Laboratory data

compound, source, unit cell
"LaNiGa2 (Cmcm, orthorhombic BaCuSn2 type, Cmcm setting, 100 K)", measured, "a = 4.282 Å, b = 17.468 Å, c = 4.258 Å"